Band gap
- Sr2GeSe4: 2.0 eV
- Tl2GeSe3: 1.7 eV
- Cu3AsSe4 (I-42m): 0.88 eV
- Al0.66In1.34Se3: 2.2 eV
- CuIn2Se3.5: 1.22 eV
- Gd1.05Sc0.95Se3: 1.2 eV
- Ge0.8Si0.2: 0.86 eV
- Sr2Si5N8: 4.68 eV
- SiP2: 2.0 eV
- SiSbTe3: 0.6 eV